Ce2PdIn8 has a band gap of 0 eV. It is a metal.

CaPd2As2 is metallic, so its band gap is 0 eV.

$E_g$(potassium tetrachloropalladate (K2PdCl4)) = 1.83 eV.

The band gap of Te2Pd is 0 eV, as it is metallic.